Reported measurements

Experiments find that MnTe (F-43m, 300 to 500 K) has a linear thermal expansion coefficient of 5 10⁻⁶/K.
Experiments find that CaNdGa3O7 (P-421m, in the basal plane, 298 to 773 K) has a linear thermal expansion coefficient of 5.4 10⁻⁶/K.
Experiments find that C (Fd-3m, 293 K) has a linear thermal expansion coefficient of 1 10⁻⁶/K.
Experiments find that CoH2SO5 (C2/c, along c, 293 K) has a linear thermal expansion coefficient of 30 10⁻⁶/K.